Some typical values of the gap are 2.11 eV for EuAgSeF, 4.73 eV for europium orthoniobate (EuNbO4), 0 eV for EuCuBi and 1.12 eV for europium(II) oxide (EuO).